Measured properties

When KNO3 (Pnma) is measured, the unit cell is c = 9.166 Å.

When LaHg (Pm-3m) is measured, the unit cell is a = 3.864 Å, 28.85 Å³ per atom.

When B3Ru7 (P63mc) is measured, the unit cell is a = 7.467 Å, c = 4.71 Å, 11.37 Å³ per atom.

When Mn0.97Fe0.03CoGe (Pnma, 295 K) is measured, the unit cell is a = 5.907 Å, b = 3.818 Å, c = 7.045 Å.

Researchers measured K4BaGe3O9 (C2) and found that its unit cell is 17.34 Å³ per atom.

When Ca5Ag3 (I4/mcm) is measured, the unit cell is a = 8.039 Å, c = 15.011 Å, 30.32 Å³ per atom.

When Ba2Re6S11 (R-3c) is measured, the unit cell is a = 9.157 Å, c = 32.081 Å, 20.44 Å³ per atom.

Researchers measured CrO2 (P42/mnm) and found that its unit cell is a = 4.419 Å, c = 2.915 Å.